By experiment, one obtains for La2Si2Ni3 (P21/c, 293 K) a unit cell of 18.7 Å³ per atom.

By experiment, one obtains for LuGdV2O8 (I41/amd) a unit cell of a = 7.12 Å, c = 6.29 Å.

Measurements on H4C3S2N2O (P21/c, 294 K) yield a unit cell of 12.3 Å³ per atom.

By experiment, one obtains for FeNi (Fm-3m) a unit cell of a = 3.58 Å.

Measurements on NaH6CN2ClO2 (C2, 293 K) yield a unit cell of 11.3 Å³ per atom.

By experiment, one obtains for C11H8BrN3O (P-1, 173 K) a unit cell of 10.9 Å³ per atom.

Measurements on MgB1.792C0.208 (P6/mmm) yield a unit cell of a = 3.05 Å, c = 3.52 Å.

Measurements on TeH3CCl3 (P21/c) yield a unit cell of a = 10.31 Å.

By experiment, one obtains for K4SiO4 (P21/c) a unit cell of 17.6 Å³ per atom.

Measurements on YbV4O8 (P21/c, 250 K) yield a unit cell of 10.7 Å³ per atom.

By experiment, one obtains for C9H3Cl3N4O5 (P21, 120 K) a unit cell of 13.3 Å³ per atom.

By experiment, one obtains for Nb2Co4O9 (P-3c1, 297 K) a unit cell of a = 5.17 Å, c = 14.15 Å, 10.9 Å³ per atom.

By experiment, one obtains for HfAl1.12Cu0.88 (P63/mmc, 298 K) a unit cell of a = 5.16 Å.

By experiment, one obtains for Mn3CoSi (P213) a unit cell of a = 6.26 Å.

By experiment, one obtains for NiS2 (Pa-3, powder) a unit cell of a = 5.67 Å.

By experiment, one obtains for SrSiPd (P213) a unit cell of a = 6.5 Å.